| Crystal | E_g (eV) |
|---|---|
| CeV2BiO8 | 1.69 |
| Na0.5Bi2.5Nb2O9 | 3.46 |
| ZnBi12O20 | 2.69 |
| Bi2Ga4O9 | 2.75 |